Ca₂Sb₂O₇ is known to have a band gap of approximately 4.02 eV.

For SrSn0.8Al0.2O3, the band gap is around 4.0 eV.

The band gap of V₂PO₅ is 0.48 eV.

Dy₂O₃ is a wide-gap material. Its band gap is 5.0 eV.

TeO₂ has a 3.8 eV band gap.

Going from PbO (tetragonal) to CaO, the band gap rises from 1.9 eV to 7.0 eV.

The band gap of YRuO₃ (0.07 eV) is narrower than that of K0.3MoO3 (0.15 eV).

NaInO₂ (E_g = 3.9 eV) is a wide-gap material.